Some typical values of the band gap are 0 eV for CeNiGe2, 2.64 eV for LiGaGe2Se6, 0.58 eV for Ge8Sb2Te11, 0 eV for Ho(FeGe)2, 4.07 eV for Li2ZnGeS4 and 0 eV for Mn3Ge.